| Material | Band-gap energy (eV) |
|---|---|
| RbSmGeSe₄ | 2.2 |
| SmInO₃ | 4.12 |